Table 8. Band gap of some solids
Material	$E_g$ (eV)
LaBr3	5.3
CsSnCl2.7Br0.3	2.71
AgBr0.75I0.25	2.45
CsCu2Br3	3.89
LaOBr	5.35
Cs4PbBr6	3.9